Ruthenium diselenide (RuSe2) has a forbidden gap of 0.9 eV. Ru2Zr is a metallic conductor, and has no forbidden gap. RhV3 has a forbidden gap of 0 eV. It is a metal. For Rh2Sr, the forbidden gap is zero. For ScRh2, the forbidden gap is zero. Ti2Rh is a metallic conductor, and has no forbidden gap. For Ta3Rh, the forbidden gap is zero. B4Rh4Sm has no forbidden gap: it is a metal. What is the forbidden gap of CeRhSn? It has none, as it is a metal. The forbidden gap of UAlRh is 0 eV, as it is metallic.